MnB2
Energy gap: 0 eV

Y2NiMnO6
Energy gap: 1.68 eV

MnGeN2
Energy gap: 2.5 eV

Ti4MnBi2
Energy gap: 0 eV

LiMn2O4
Energy gap: 1.2 eV

Ag2MnSnS4
Energy gap: 2.0 eV

Ni3Mn
Energy gap: 0 eV

AgMnO2
Energy gap: 1.43 eV

MnGa4
Energy gap: 0 eV

MnGa2S4
Energy gap: 3.47 eV